compound, source, unit cell
CsAg5Se3 (P42/mnm), experimental, "a = 14.083 Å, c = 4.41 Å"
"Ba3CaIr2O9 (P-3m1, polycrystal)", experimental, "a = 5.83 Å, c = 7.166 Å"
"RbB2SbO6 (Cc, 293 K)", experimental, 12.67 Å³ per atom
BaAlSi (P6/mmm), experimental, a = 4.297 Å
"Ni21SnB20 (Pm-3m, 295 K)", experimental, "a = 7.183 Å, 8.83 Å³ per atom"
Ge2Pt3 (Pnma), experimental, "a = 12.24 Å, b = 7.549 Å, c = 6.854 Å, 15.83 Å³ per atom"
Co2MnGa (Fm-3m), experimental, a = 5.764 Å
Gd3NiSi2 (Pnma), experimental, c = 11.325 Å
CeP3H8O7 (P-1), experimental, 11.68 Å³ per atom
"H7C3N3O8 (P21/c, 113 K)", experimental, 8.63 Å³ per atom
"HgO (P3221, powder)", experimental, "a = 3.577 Å, c = 8.681 Å"
"Dy7InCo4Ge12 (P4/m, 293 K)", experimental, "a = 10.352 Å, c = 4.178 Å, 18.66 Å³ per atom"
KMnH2OF4 (C2/c), experimental, 12.18 Å³ per atom
Sr3V4CdO14 (P41212), experimental, "a = 7.057 Å, c = 25.566 Å, 14.47 Å³ per atom"
"Na3MnPCO7 (P21/m, 300 K)", experimental, 12.01 Å³ per atom
"NaInTe2O6 (Pbca, 298 K)", experimental, "a = 8.265 Å, b = 13.568 Å, c = 10.673 Å, 14.96 Å³ per atom"